| Material | Band gap (eV) |
|---|---|
| Cs2Sn0.5Ti0.5Br6 | 1.82 |
| Ni3Sn2S2 | 0 |
| Sn4Se3S | 0.94 |
| ScPd2Sn | 0 |
| TiSnO3 | 1.82 |
| K2BaSnS4 | 3.09 |